Cu2.07Zn1.06Ge0.86Si0.10Se4 (Eg = 1.36 eV) is a semiconductor. Si0.096Ge0.882Sn0.022 is characterized by a band gap of 0.74 eV.